HfS2 (P-3m1): temperature coefficient of the band gap, 140-300 K | experimental | value -0.75 meV/K
CaCrO4 (I41/amd, powder): mean decrease of the band gap per kelvin on heating | experimental | value 0.27 meV/K